Measured properties

Experiments find that K0.349Cs0.651Cl (Fm-3m) has a melting point of 878 K.

Experiment gives RbF (Fm-3m) a melting point of 1068 K.

Experiments find that CaMg2 (P63/mmc) has a melting point of 990 K.

Experiments find that NdS (Fm-3m) has a melting point of 2473 K.

Experiments find that SiBr4 (Pa-3) has a melting point of 278 K.

Experiment gives BiCl3 (Pnma) a melting point of 507.1 K.

Experiments find that C19H15NO6S4 (P-1) has a melting point of 506 K.

Experiment gives SeOF2 (Pca21) a melting point of 288 K.

Experiments find that ZrAl3 (I4/mmm, roughly) has a melting point of 1850 K.

Experiment gives Y3Al5O12 (Ia-3d) a melting point of 2203 K.

Experiments find that Mg2Sn (Fm-3m) has a melting point of 1044 K.

Experiments find that Ga (C2/c, from the heat capacity) has a melting point of 257 K.

Experiments find that K2H5F7 (P21/c) has a melting point of 337 K.

Experiment gives CeBr3 (P63/m) a melting point of 995 K.